Reported measurements

| compound | transverse speed of sound [km/s], experimental |
|---|---|
| Ag (Fm-3m, 298 K) | 1.677 |
| CaMg(SiO3)2 (C2/c) | 4.71 |
| GdScO3 (Pnma, averaged as for a polycrystal, from the elastic constants) | 3.55 |
| CaSO4 (Cmcm, 295 K) | 3.145 |
| Cu (Fm-3m, polycrystal, 295 K) | 2.325 |
| Fe3S (I-4, powder, tetragonal, magnetic, 300 K) | 2.558 |
| Zn0.74Fe0.18Mg0.08Al1.99O4 (Fd-3m) | 4.824 |
| V (Im-3m, polycrystal) | 2.785 |
| Sb2Te3 (R-3m, polycrystal, 300 K) | 1.75 |
| GeTe (R3m, polycrystal) | 1.8 |
| Cu2CoSnS4 (I-42m, ceramic, 97% dense, stannite, 300 K) | 2.289 |
| Mg (P63/mmc, polycrystal, 295 K) | 3.05 |